composition	unit cell (experimental)
GdSnPt2 (P63/mmc)	a = 4.531 Å, c = 9.065 Å, 20.15 Å³ per atom
CaBe2Ge2 (P4/nmm)	a = 4.02 Å, c = 9.92 Å, 16.03 Å³ per atom
TbScO3 (Pnma)	a = 5.729 Å, b = 7.917 Å, c = 5.465 Å, 12.39 Å³ per atom
EuHCl (P4/nmm, powder)	c = 6.929 Å